| formula | unit cell, measured |
|---|---|
| NH4ZnB(PO4)2 (P-1) | a = 7.437 Å, b = 7.612 Å, c = 7.85 Å |
| NaInBP2HO9 (P21/c) | 11.17 Å³ per atom |
| ErVO4 (I41/a) | a = 5.003 Å |
| C6H7O5N (P-1, 273 K) | 9.39 Å³ per atom |
| Fe3C (Pnma) | a = 5.069 Å, b = 6.736 Å, c = 4.518 Å, 9.64 Å³ per atom |
| C12H28NiP2Se4 (P21/c, 100 K) | a = 9.287 Å |
| H11C4NO2 (P21/c, 200 K) | 7.95 Å³ per atom |
| Ni3In2Se2 (R-3m, 293 K) | a = 5.414 Å, c = 14.202 Å |